La2Ti2O7
Band gap: 3.8 eV

OsTi
Band gap: 0 eV

MgTi(NiSb)2
Band gap: 0.22 eV

Sr0.93La0.07TiO3
Band gap: 3.15 eV

Ti0.997V0.003O2
Band gap: 3.16 eV

Ti3Se4
Band gap: 0 eV

Ti5S
Band gap: 0 eV

Ti3Au
Band gap: 0 eV

TiCo
Band gap: 0 eV

Pb2Ti4O9F2
Band gap: 3.0 eV